The accepted value for the band gap of CuBi(PSe3)2 is approximately 1.2 eV.

With a band gap of 0.7 eV, Li3Bi is a semiconductor.